Barium fluorobromide exhibits a forbidden gap of approximately 8.3 eV.

The conduction band of Rb2SnBr3Cl3 lies 3.14 eV above its valence band.

Potassium hexabromotellurate(IV) exhibits a forbidden gap of about 2.17 eV.

The forbidden gap of titanium oxybromide (TiOBr) is about 1.65 eV.